Laboratory data

Researchers measured ErCo2Ge2 (I4/mmm, of the Er moments, on a polycrystal, at low temperature, for Er) and found that its magnetic order is antiferromagnetic.
When YCo12B6 (R-3m) is measured, the magnetic order is ferromagnetic.
Researchers measured CeNiSn (Pnma, of the Ce moments, for Ce) and found that its magnetic order is none.
When ErGa (Cmcm, by neutron diffraction, at low temperature) is measured, the magnetic order is ferromagnetic.
Researchers measured Rb3Mn2Cl7 (I4/mmm, each moment antiparallel to its five nearest neighbours, by neutron diffraction, on a single crystal) and found that its magnetic order is antiferromagnetic.
Researchers measured ScFe2 (P63/mmc, at 4.2 K, by magnetometry) and found that its magnetic order is ferromagnetic.
Researchers measured NdMg (Pm-3m, k = (0, 0, 1/2), at 4.2 K, by neutron diffraction) and found that its magnetic order is antiferromagnetic.
When SrMn2V2O8 (I41cd, tetragonal, SrNi2V2O8 type) is measured, the magnetic order is antiferromagnetic.
When LiCoF4 (P21/c, at 2 K, by neutron diffraction, on a powder) is measured, the magnetic order is antiferromagnetic.
When EuCd2Sb2 (P-3m1, trigonal layered, CaAl2Si2 type, 5 K) is measured, the magnetic order is antiferromagnetic.
Researchers measured O7V2Yb2 (Fd-3m, of the V moments, with non-collinear order of Yb below 15 K, by magnetic susceptibility and neutron scattering, on a single crystal, for V) and found that its magnetic order is ferromagnetic.
Researchers measured CaVO3 (Pnma) and found that its magnetic order is none.